Table 7. Bandgap of some solids
Material	$E_g$ (eV)
LaPd2B2C	0
CaCe2S4	2.15
CBTi	3.36
calcium difluoride (CaF2)	12.0
Pb0.4Ca0.3Sr0.3MoO4	3.4
Ca2InSbO6	4.5